Values from experiment

CoPt3 (Pm-3m, polycrystal): Curie temperature (ferromagnetic order) of Cu3Au-ordered CoPt3 with half of the Co replaced by Cu (Co0.5Cu0.5Pt3) | experimental | value 190 K
TaSe2 (P63/mmc, 3-layer polytype): Charge-density-wave ordering temperature of TaSe2 after the change from 2H to 3R (R3m) stacking (absolute value; about 120 K for 2H in the same study) | experimental | value 114 K
MoP (P-6m2): Superconducting transition temperature (onset of the resistance drop, run 1) at 61.5 GPa, up from 2.5 K at 46.7 GPa. Solid cBN/epoxy insulation, so not strictly hydrostatic | experimental | value 3 K
LaCoO3 (R-3c, powder): Approximate Néel temperature (G-type antiferromagnetic order) with half the Co replaced by Fe | experimental | value 270 K
GdMnSi (P4/nmm): Curie temperature of ferromagnetic order in GdFeSi, the x = 1 end of GdMn1-xFexSi with all Mn replaced by Fe; down from 316 K in ferrimagnetic GdMnSi | experimental | value 125 K
YVO3 (Pnma): Temperature of the first-order transition in YVO3 between G-type antiferromagnetic order (below) and C-type antiferromagnetic order (above), accompanied by a change of orbital order | experimental | value 77 K
MnNi (Pm-3m, polycrystal): Martensite start temperature Ms (cubic B2 to 10M martensite on cooling) with 44% of the Mn replaced by Al (Ni50Mn28Al22), down from 970 K in undoped NiMn | experimental | value 290 K
Fe3Si (Fm-3m, powder): Ferromagnetic Curie temperature of Fe3-xMnxSi with x = 0.1 Mn in place of Fe, down from 849 K in Fe3Si | experimental | value 794 K
Mn2AlB2 (Cmmm, powder): Curie temperature (ferromagnetic order) with all of the Mn replaced by Fe (Fe2AlB2) | experimental | value 292.4 K
Ni3(SnS)2 (R-3m): Ferromagnetic Curie temperature of Co2.4Ni0.6Sn2S2, with 80% of the Ni of Ni3Sn2S2 replaced by Co | experimental | value 20 K
SrTiO3 (Pm-3m): Cubic-to-tetragonal antiferrodistortive (octahedral tilt) ordering temperature with 0.45% of the Sr replaced by Ca, up from 106 K in undoped SrTiO3 | experimental | value 122 K
FeGe (P213, polycrystal): Magnetic ordering temperature of cubic FeGe with 25% of the Fe replaced by Mn (Fe0.75Mn0.25Ge), the composition at which the helical order becomes ferromagnetic | experimental | value 240 K
Ta2FeO6 (P42/mnm): Néel temperature of FeTa2O6, below which the Fe spins have three-dimensional long-range antiferromagnetic order | experimental | value 8.5 K
Fe2B (I4/mcm): Ferromagnetic Curie temperature with all the Fe of Fe2B replaced by Co (Co2B, x = 1 in (Fe1-xCox)2B), down monotonically from 1015 K in Fe2B | experimental | value 426 K
ZrTe3 (P21/m): Charge-density-wave ordering temperature of ZrTe3 with 5% of the Zr replaced by Hf (Zr0.95Hf0.05Te3), raised from about 63 K in undoped ZrTe3 | experimental | value 72 K
BaVSe3 (P63/mmc): Curie temperature of a single crystal, below which the V moments order ferromagnetically with the easy axis along the c-axis chains. The hexagonal crystal is orthorhombically distorted at this temperature | experimental | value 43 K
Ca(FeAs)2 (I4/mmm): Temperature, on cooling, of the first-order transition from the tetragonal phase to the orthorhombic, antiferromagnetic phase in CaFe2As2 with 3.3% of the As replaced by P (down from about 165 K in the undoped crystal) | experimental | value 130 K
TaSe2 (P63mc, film, 1 layer): Superconducting transition temperature (approximate) of a single trigonal-prismatic TaSe2 layer with 1.8% of its Ta replaced by W, the top of a dome spanning 0.3% to 3% W; the undoped monolayer does not superconduct down to 0.34 K | experimental | value 0.9 K
SrCuO2 (Cmcm): Neel temperature of quasi-long-range antiferromagnetic order in SrCuO2 with nominally 1% of Cu replaced by Co, raised from below 2 K in the undoped crystal | experimental | value 6.1 K
NbSe2 (P-6m2, nanostructure, 1 layer): Charge-density-wave ordering temperature of monolayer NbSe2 on sapphire, raised from about 33 K in the bulk 2H crystal | experimental | value 145 K
Cr2CuSe4 (Fd-3m, nanostructure): Curie temperature (ferromagnetic order) of CuCr2Se4 nanoparticles with 20% of the Cu replaced by Fe, down from 385 K for undoped particles made the same way | experimental | value 374 K
YB6 (Pm-3m): Energy splitting (barrier height, E/kB, positive) of the two-level system attributed to off-centre Y ions next to a single boron vacancy in YB6, in a crystal of composition Y0.95B5.816; not a vacancy formation energy | experimental | value 51.2 K
Sr2MnClO3 (P4/nmm): Curie-Weiss temperature of paramagnetic Sr2MnO3Cl (not an ordering temperature); the negative sign means that the dominant exchange between Mn spins is antiferromagnetic | experimental | value -284 K
TbAl2 (Fd-3m, polycrystal): Temperature of the peak in magnetic entropy change (field changes up to 2 T), which the authors identify with the magnetic transition from coherent spin glass to paramagnet, in Tb0.50Y0.50Al2 (50% of the Tb replaced by Y); it falls as Y is added | experimental | value 30 K